Another example is CsCu5Se3, with a band gap of 1.4 eV.

La5Cu6O4S7 ($E_g$ = 2.0 eV) is a semiconductor.

The band gap of KHfCuS3 is approximately 1.7 eV.

The band gap of UAgCu4 is 0 eV, as it is metallic.

EuCuAs has a band gap of 0 eV. It is a metal.

Cu3Pd is a metallic conductor, and has no band gap.

The band gap in CuNb3O8 amounts to 1.3 eV.

Another example is Cu3YS3, with a band gap of 1.78 eV.

The accepted value for the band gap of CuAl0.5Ga0.5O2 is around 2.84 eV.

The band gap in Cu3ScS3 amounts to about 1.86 eV.